With a bandgap of 2.4 eV, NaInSnS4 is a semiconductor. The bandgap of Hg4Na is 0 eV, as it is metallic. NaScTe2 is a semiconductor. Its bandgap is 1.2 eV. For Na4SnS4, the bandgap is 3.25 eV. The accepted value for the bandgap of NaSb is 0.82 eV. Another example is NaSb3F10, with a bandgap of about 5.0 eV.